Bandgap
- Pt2Y3: 0 eV
- CePt3B: 0 eV
- SrPtGe3: 0 eV
- UPt2Sn: 0 eV
- PtS2: 0.95 eV
- UPt4Ir: 0 eV
- PtTi3: 0 eV
- La3Pt4: 0 eV
- Nb5OPt3: 0 eV
- GePt: 0 eV